TmMo6Se8 is a metal ($E_g$ = 0 eV). $E_g$(TiSe2) = 0.08 eV. KCeSe4 is known to have a band gap of about 1.59 eV. PrMo6Se8 has a band gap of 0 eV. It is a metal.